What is the bandgap of CaCuO2? It is about 1.5 eV. Take the bandgap of Ba2PbO4 to be 1.7 eV. Sb2PbO6 is a wide-gap material whose bandgap is 3.54 eV. Sr2Ni0.4Zn0.6TeO6 has a bandgap of 3.86 eV. Consider SnB2O3F2, which has a bandgap of 5.1 eV. The bandgap of Ga2O3 (β) is 4.85 eV. Going from NdCuTeO to Pb2WO5 (C2/m), the bandgap rises from 2.26 eV to 3.9 eV. The conduction band of ScVO4 lies 3.49 eV above its valence band. The valence and conduction bands of Pb5Ge3O11 are separated by 3.2 eV.